Table 8. Bandgap of some solids
Material	Eg (eV)
CuTlTe2	0.9
CuGa0.75In0.25Se2	1.46
Cs4CuSb2Cl12	1.0
copper diphosphide	1.55
CuTeCl	1.4
Mg2Cu	0
LaNi4Cu	0
BaSr2Sc2Cu2S2O5	3.21
SrCu2Sb2	0
Ti0.995Cu0.005O2	3.17